Reported measurements

## Pd (Fm-3m, surface, (111) face, fcc, 300 K): work function change (increase) on CO adsorption at saturation, coverage 1/2, relative to clean surface
Measured results
value: 0.985 V